What is the band gap of Pd17Se15? It has none, as it is a metal. HfS1.36Se0.64 is a semiconductor with a band gap of around 1.66 eV. What is the band gap of SnS1.62Se0.38? It is about 1.79 eV. What is the band gap of Ba2As1.25Bi0.75Se5? It is 1.37 eV.